Measured properties

Researchers measured NaAlTi3O8 (C2/m, powder, monoclinic tunnel structure, Al/Ti disordered on 4i) and found that its unit cell is a = 12.11 Å, b = 3.77 Å, c = 6.41 Å.
When TaB2 (P6/mmm, ceramic, AlB2-type hexagonal) is measured, the unit cell is a = 3.087 Å, c = 3.247 Å.